Experimental results

composition & method & electron mass [m_e] \\
\hline
InSb (F-43m, zinc blende) & experiment & 0.013 \\
Pb0.95Sn0.05Se (Fm-3m, transverse, 4.2 K) & experiment & 0.022 \\
CuI (F-43m) & experiment & 0.3 \\
Bi2Se3 (R-3m, rhombohedral tetradymite-type, in the basal plane) & experiment & 0.12 \\
CdSe (F-43m, film, 10.5 nm, 4.2 K) & experiment & 0.12 \\